ZrRuSi has no band gap: it is a metal.

ZrRuAs is a metallic conductor, and has no band gap.

The band gap of Ru is 0 eV, as it is metallic.

For Mo0.5Ru0.5, the band gap is zero.

The band gap of CeRuSi is 0 eV, as it is metallic.

CeRu3Si2 is a metallic conductor, and has no band gap.

Li2RuO3 has a 0.11 eV band gap.

Cr3Ru has no band gap: it is a metal.

The accepted value for the band gap of RuGe is 0.15 eV.

What is the band gap of Si4P4Ru? It is around 1.9 eV.